Table 8. Bandgap of some solids
Material	E_g (eV)
SrNi2As2	0
GaAs0.6P0.4	1.91
CeRu4As12	0.1
LiAsSe2	1.06
GeAs	0.8
Ba2Ti2Fe2As4O	0